Consider magnesium silicon arsenide, which has a gap of 1.83 eV. Mg3Sb1.5Bi0.5 has a 0.28 eV gap.